SnTe (Fm-3m, powder, 297.6 K): Bi content at which the cubic lattice constant of Bi-doped SnTe is smallest, among samples with 0, 1.0, 1.5 and 2.0 at.% Bi: the lattice shrinks up to this content (ascribed to compensating Sn vacancies) and expands beyond it | experimental | value 1.5 at.% Bi